It takes approximately 1.7 eV to lift an electron across the band gap of Lu₂EuSe₄.

Take the band gap of Cu₃LuS₃ to be approximately 1.5 eV.

CoLu₃ has a band gap of 0 eV. It is a metal.

LuIn₃ is a metallic conductor, and has no band gap.

The valence and conduction bands of lutetium triiodide (LuI₃) are separated by approximately 4.2 eV.

LuB₂C₂ is a metallic conductor, and has no band gap.

LuNiBC has no band gap: it is a metal.

Lutetium dodecaboride (LuB₁₂) is a metal (E_g = 0 eV).

Consider lutetium orthovanadate (LuVO₄), which has a band gap of 3.8 eV.

For lutetium aluminium garnet, the band gap is around 7.0 eV.